For CuSbPbS1.5Se1.5, the band gap is 1.06 eV.

How wide is the band gap in La3Sb4Au3? It's 0.15 eV.

Another example is Dy4GaSbS9, with a band gap of around 2.58 eV.

Lanthanum diantimonide is a metal (E_g = 0 eV).